| Material | Energy gap (eV) |
|---|---|
| Tl4Sn5S12 | 1.51 |
| BaSnS2 | 2.4 |
| BaSn3 | 0 |
| K2Ag2SnSe4 | 1.8 |
| tin(II) oxide | 0.7 |
| Sn3PO4F3 | 4.31 |